ZnCO3 (R-3c, powder): Mean linear compressibility of the hexagonal c axis, -d(c/c0)/dP, from 0 to about 8 GPa at room temperature (positive means c shrinks under pressure); first of two runs | lab-measured | value 4.07 10^-3 GPa^-1
ZnCO3 (R-3c, powder): Mean volume compressibility, -d(V/V0)/dP from a linear fit between 0 and about 8 GPa at room temperature (positive means the cell shrinks under pressure); first of two runs | lab-measured | value 7.18 10^-3 GPa^-1